What is the band gap of Zr₂Fe? It has none, as it is a metal.

The band gap of FeAs is 0 eV, as it is metallic.

FeGe is a metal, with no band gap.

How wide is the band gap in Fe₂Mo₃O₈? It's around 1.0 eV.

What is the band gap of Fe₂P? It has none, as it is a metal.

FeSe₂ is a semiconductor with a band gap of approximately 0.9 eV.

FeOCl has a 1.9 eV band gap.

PrFeO₃ exhibits a band gap of about 1.99 eV.

FeSi's band gap is about 0.06 eV.

Eg(FeP₂) = 0.37 eV.